{"formula": "TaTe2 (C2/m)", "source": "lab-measured", "unit cell": "a = 14.76 Å, b = 3.63 Å, c = 9.32 Å"}
{"formula": "PrB2Ir3 (P6/mmm)", "source": "lab-measured", "unit cell": "a = 5.51 Å, c = 3.1 Å, 13.6 Å³ per atom"}
{"formula": "VS2 (P-3m1, film, 1 layer, 7 K)", "source": "lab-measured", "unit cell": "a = 3.21 Å"}
{"formula": "HgMoO4 (C2/c)", "source": "lab-measured", "unit cell": "a = 11.28 Å, b = 6.05 Å, c = 5.15 Å"}
{"formula": "NaUB5O11F (P21/c, 100 K)", "source": "lab-measured", "unit cell": "11.4 Å³ per atom"}
{"formula": "V3Sb2 (R-3m, powder, 295 K)", "source": "lab-measured", "unit cell": "a = 5.55 Å, c = 20.34 Å"}
{"formula": "Ag0.495Cd0.505 (P63/mmc)", "source": "lab-measured", "unit cell": "a = 2.99 Å, c = 4.83 Å"}
{"formula": "K2Ni3S4 (Fddd)", "source": "lab-measured", "unit cell": "a = 5.72 Å, b = 10.04 Å, c = 26.06 Å, 20.8 Å³ per atom"}
{"formula": "LaRh2As2 (P4/nmm, CaBe2Ge2-type tetragonal, 300 K)", "source": "lab-measured", "unit cell": "a = 4.31 Å, c = 9.88 Å"}
{"formula": "SiC6P2H18Cl4 (P21/c, 120 K)", "source": "lab-measured", "unit cell": "11.2 Å³ per atom"}
{"formula": "C26H12Cl4FeO2S12 (C2/c, 296.1 K)", "source": "lab-measured", "unit cell": "a = 38.84 Å, b = 7 Å, c = 13.02 Å"}
{"formula": "CeAl (Pm-3m)", "source": "lab-measured", "unit cell": "a = 3.85 Å"}
{"formula": "BaMn2Sb2 (I4/mmm, 6 K)", "source": "lab-measured", "unit cell": "a = 4.39 Å, c = 14.28 Å"}
{"formula": "Cs2CeCl6 (P-3m1)", "source": "lab-measured", "unit cell": "a = 7.48 Å, c = 6.04 Å, 32.5 Å³ per atom"}
{"formula": "Sr2NiMoO6 (I4/m, powder, 295 K)", "source": "lab-measured", "unit cell": "a = 5.55 Å, c = 7.9 Å"}
{"formula": "NdH3CSO7 (P41, 293 K)", "source": "lab-measured", "unit cell": "a = 6.97 Å, c = 11.69 Å, 10.9 Å³ per atom"}
{"formula": "C20H14N2S6 (P21/c, 271 K)", "source": "lab-measured", "unit cell": "a = 11.98 Å, b = 4.79 Å, c = 18.29 Å"}
{"formula": "Ta2Te3 (C2/m)", "source": "lab-measured", "unit cell": "25.8 Å³ per atom"}
{"formula": "NaHS (P21/m, powder, 4 K)", "source": "lab-measured", "unit cell": "a = 3.92 Å, b = 4.45 Å, c = 5.94 Å"}
{"formula": "CaPH9C3O7 (P21/c, 298 K)", "source": "lab-measured", "unit cell": "9.4 Å³ per atom"}
{"formula": "NaGaSi2O6 (C2/c, clinopyroxene (beta, low-density form), 295 K)", "source": "lab-measured", "unit cell": "a = 9.55 Å, b = 8.7 Å, c = 5.27 Å"}
{"formula": "Cu1.11Mn0.90As0.99 (P4/nmm, tetragonal)", "source": "lab-measured", "unit cell": "a = 3.81 Å"}
{"formula": "Ca2MnWO6 (P21/c, powder, 295 K)", "source": "lab-measured", "unit cell": "b = 5.65 Å"}
{"formula": "PrP (Fm-3m)", "source": "lab-measured", "unit cell": "a = 5.91 Å, 25.9 Å³ per atom"}
{"formula": "Ca1.99Sr0.01SiO4 (P21/c)", "source": "lab-measured", "unit cell": "a = 5.51 Å, b = 6.76 Å"}
{"formula": "Sn4As3 (R-3m)", "source": "lab-measured", "unit cell": "a = 4.08 Å, c = 36 Å, 24.8 Å³ per atom"}
{"formula": "C6HO4N2Cl3 (P21/c, 153 K)", "source": "lab-measured", "unit cell": "14.8 Å³ per atom"}
{"formula": "Ta0.5Nb0.5C (Fm-3m)", "source": "lab-measured", "unit cell": "a = 4.46 Å"}
{"formula": "C12H6N2O2S (P21/c, 120 K)", "source": "lab-measured", "unit cell": "a = 4.43 Å"}
{"formula": "C8H4FN3O3 (P-1, 293 K)", "source": "lab-measured", "unit cell": "10.6 Å³ per atom"}
{"formula": "RbCuC2 (P42/mmc, powder)", "source": "lab-measured", "unit cell": "a = 4.92 Å"}
{"formula": "Gd5Rh2In4 (Pbam, powder, 295 K)", "source": "lab-measured", "unit cell": "a = 18.18 Å, b = 8.01 Å, c = 3.66 Å"}